CeAl2 is a metal, with no forbidden gap. CePd2Al3 is a metal, with no forbidden gap. LaAl3Pd2 is a metal, with no forbidden gap. The valence and conduction bands of Al2(FeSi)3 are separated by 0.18 eV. CuAlBr2Cl2 (E_g = 4.39 eV) is a wide-gap material. Al2Se3 (E_g = 3.1 eV) is a wide-gap material.